It takes around 1.0 eV to lift an electron across the bandgap of MoTe2.

The bandgap of Sr2MgMoO6 is 2.7 eV.

MnCdTe2 exhibits a bandgap of around 2.1 eV.

LaMnO3's bandgap is around 1.1 eV.